TlGaSnSe4 has a gap of about 1.95 eV. The gap in Ga(IO3)3 amounts to about 3.94 eV. Cu0.665Ga0.635Ge0.36S2 has a gap of about 2.28 eV. Take the gap of SrGa2Te4 to be 0.93 eV. With a gap of about 2.8 eV, Dy3GaS6 is a semiconductor. How wide is the gap in PbGa4S7? It's about 3.08 eV.